Consider Cu(OH)Cl, which has a band gap of 2.4 eV. What is the band gap of Sr2ScO3F? It is about 5.38 eV. NdZnAsO possesses a band gap of 1.9 eV. SnWO4 (α) is a semiconductor whose band gap is 1.7 eV. For LiIn(IO3)4, the band gap is approximately 4.27 eV. The accepted value for the band gap of Gd2Ti2O7 is 3.5 eV.